Table 1. Gap of some solids
Material	$E_g$ (eV)
CuGa0.3Al0.7O2	2.1
Cu	0
Cu0.8Ag0.2In5S8	1.34
Ca2CuO3	1.7
CuYO2	3.5
CuAlCl4	4.39